For LaGaS₂O, $E_g$ = 3.0 eV.

How wide is the forbidden gap in La₂TeO₆? It's 4.3 eV.